Reported measurements

- Au (Fm-3m, 293 K): Young's modulus along <100> (the value itself, not a change) of a single crystal of the Pd-50%Au alloy at 20 C; whether the 50% is by weight or by atoms is not stated: value (measured) 5.76 1e5 kgf/cm2